Values from experiment

- ReSTe (F-43m, polycrystal, subtracted, 300 K): Lattice thermal conductivity near 300 K of sintered Re1-xWxSTe with up to 5% of Re replaced by W: approximately this value at every W content studied (the value itself, not a change; undoped ReSTe has a total conductivity of 17 mW/(cm K) at 300 K): value (measured) 16 mW/(cm K)